TiOsP is a metal (E_g = 0 eV).

The accepted value for the band gap of P (black) is about 0.3 eV.

NbP is metallic, so its band gap is 0 eV.

For SrPt₃P, the band gap is zero.

The accepted value for the band gap of Tl₃PS₄ is approximately 2.2 eV.

ZnSiP₂ has a band gap of 2.1 eV.